The band gap is 2.24 eV in Ba2GdInSe5, against 0.58 eV in Ba3GeO.

The valence and conduction bands of Ba3Ge2O4Te3 are separated by around 2.08 eV.

BaGa2GeSe6 has a 2.22 eV band gap.

How wide is the band gap in BaHf0.176Zr0.824S3? It's 1.88 eV.

What is the band gap of Ba2BiInSe5? It is around 1.4 eV.